The band gap of Hg₃Te₂Br₂ is around 2.7 eV. The valence and conduction bands of CsCuTeS₃ are separated by around 2.15 eV. Take the band gap of CdTe to be 1.48 eV. For CuSeTe, the band gap is zero. IrTe₂ is a metal ($E_g$ = 0 eV). The conduction band of Bi2Te1.5S1.5 lies 0.2 eV above its valence band.